In0.7Ga0.3As is a semiconductor. Its band gap is around 0.58 eV.

With a band gap of 2.9 eV, Gd2InSbO7 is a semiconductor.

Cadmium indium sulfide (CdIn2S4) has a 2.28 eV band gap.

InSbSe3 possesses a band gap of approximately 1.1 eV.